EuIn2P2 (P63/mmc, hexagonal Zintl phase, 290 K) by measurement -> highest zone-centre phonon 280.4 cm⁻¹